The gap is 2.25 eV for BiGdO3 and 3.48 eV for Cd(SbO3)2.